Measured properties

## Si2Ni (Fm-3m): Al content x in cubic NiSi2-xAlx (Al replacing Si) at which the lattice constant matches that of silicon, with zero mismatch; x = 0.26 is NiSi1.74Al0.26, or 13% of the Si atoms replaced
Lab-measured results
value: 0.26 Al atoms per formula unit